RbAu(IO₃)₄ is a semiconductor whose bandgap is 2.5 eV.

The bandgap of cesium triborate (CsB₃O₅) is 7.42 eV.

ScCuCa0.03O2 is characterized by a bandgap of 3.9 eV.

GAG (Gd₃Al₅O₁₂) exhibits a bandgap of 5.87 eV.